| Compound | Band gap (eV) |
|---|---|
| Si | 1.12 |
| LaIrSi3 | 0 |
| Cu2ZnSn0.5Si0.5S4 | 1.7 |
| Y4Si3S12 | 2.5 |
| B6Si | 0.5 |
| EuIr2Si2 | 0 |